Table 3. Band-gap energy of some solids
Material	E_g (eV)
CdAs2	1.0
Pb0.9Cd0.1I2	2.4
Cu2CdGeS3.2Se0.8	1.88
ZnCd4Te5	1.64
LiCdP	1.3
CdCl2	6.4